Reported measurements

compound	Young's modulus (experimental) [GPa]
CoCu2SnS2Se2 (I-42m, 97% dense, 295 K)	66.9
Mo2BC (Cmcm, film)	460
Ti0.89W0.11C (Fm-3m)	486
Pt (Fm-3m)	169
Cu2Ga0.07Ge0.93Se3 (Imm2, 295 K)	49.6
Co3O4 (Fd-3m, polycrystal, 295 K)	219
La2Zr2O7 (Fd-3m, polycrystal, 98.75% dense)	204.6
NbC (Fm-3m, polycrystal, 300 K)	429